formula & method & value [A] \\
\hline
Ta (P42/mnm): cubic lattice constant of bcc alpha-Ta, the usual bulk phase & experiment & 3.303 \\